Bi4ClI3O4 exhibits a bandgap of 1.81 eV.

The accepted value for the bandgap of CoCl2 is around 3.35 eV.